When La3InNiS7 (P63, 173 K) is measured, the unit cell is a = 10.147 Å, c = 6.283 Å, 23.34 Å³ per atom.
Researchers measured NaTcO4 (I41/a, 100 K) and found that its unit cell is a = 5.295 Å, c = 11.747 Å.
When K2RbPdF5 (P4/mbm) is measured, the unit cell is a = 7.249 Å, c = 6.279 Å.
When LiSb3O8 (P21/c, powder) is measured, the unit cell is c = 10.258 Å.